The accepted value for the forbidden gap of AgCdAsS3 is 2.2 eV.

Pb10Ag3Sb11S28 has a forbidden gap of approximately 1.39 eV.

With a forbidden gap of 0.73 eV, AgTe is a semiconductor.

For Ag3Sb, the forbidden gap is zero.

For AgGaGeS4, the forbidden gap is about 2.8 eV.

AgIO4's forbidden gap is 1.69 eV.